The valence and conduction bands of Na₆ZnSe₄ are separated by 3.0 eV.

ZnSc₂S₄ is a semiconductor. Its band gap is approximately 2.1 eV.

Ni0.5Zn0.5Fe2O4 is a semiconductor whose band gap is approximately 2.02 eV.

MnZn(GeN₂)₂'s band gap is 2.6 eV.

It takes around 1.47 eV to lift an electron across the band gap of Cu₂ZnSiTe₄.

The accepted value for the band gap of Zn₂PN₃ is approximately 3.7 eV.

CsZn0.25W1.75O6 is a wide-gap material with a band gap of around 3.5 eV.

The band gap is 3.58 eV in Ba0.75Sr1.25ZnWO6, against 1.35 eV in ZnGa₂Te₄.

For Sr(ZnN)₂, E_g = 1.6 eV.